| Compound | Bandgap (eV) |
|---|---|
| Nd4Se3O4 | 1.87 |
| SrNdCuS3 | 1.94 |